By experiment, one obtains for Bi2SeO2 (I4/mmm, along c, 300 K) a thermal conductivity of 0.92 W/(m K).
By experiment, one obtains for SrMoO4 (I41/a, in the basal plane, 300 K) a thermal conductivity of 4.2 W/(m K).
Measurements on Tb3Ga5O12 (Ia-3d, 323 K) yield a thermal conductivity of 3.72 W/(m K).
Measurements on Mg8Sn3Ge (Fm-3m, 300 K) yield a thermal conductivity of 3.6 W/(m K).
By experiment, one obtains for KTaO3 (Pm-3m, 300 K) a thermal conductivity of 13.1 W/(m K).
Measurements on Ca1.004Mg0.982Fe0.011Mn0.003C2O6 (R-3, in the basal plane, 297 K) yield a thermal conductivity of 5.97 W/(m K).
Measurements on ZnGeAs2 (I-42d, 300 K) yield a thermal conductivity of 11 W/(m K).
By experiment, one obtains for CuInTe2 (I-42d, polycrystal, 300 K) a thermal conductivity of 5.5 W/(m K).
Measurements on AgGaSe2 (I-42d, 295 K) yield a thermal conductivity of 1 W/(m K).
Measurements on Lu2O3 (Ia-3, 295 K) yield a thermal conductivity of 12.2 W/(m K).
Measurements on Ga2O3 (C2/m, along a, 295 K) yield a thermal conductivity of 13 W/(m K).
By experiment, one obtains for Ba(BO2)2 (R3c, along c, 300 K) a thermal conductivity of 1.64 W/(m K).